For CeCu₃Al₂, the bandgap is zero.

The accepted value for the bandgap of Ce₂SiS₅ is 2.34 eV.

For cerium orthoniobate (CeNbO₄), the bandgap is 3.25 eV.

CeCoSi is metallic, so its bandgap is 0 eV.

The bandgap of CePdIn is 0 eV, as it is metallic.

Cerium scandate is characterized by a bandgap of around 2.91 eV.

For CsCe₂CuSe₄, the bandgap is around 1.55 eV.

For CeRh₃C, the bandgap is zero.

What is the bandgap of CeV₂BiO₈? It is approximately 1.69 eV.

For CeRu₂Ge₂, the bandgap is zero.